With a band gap of 3.14 eV, NaNO₂ is a wide-gap material.

Ca6Sb0.94Bi1.06N2 and Cu₃N have band gaps of 1.1 and 1.75 eV, respectively.

Another example is BN (hexagonal), with a band gap of 5.96 eV.

The band gap of Cr₂N is 0 eV, as it is metallic.

NpN has no band gap: it is a metal.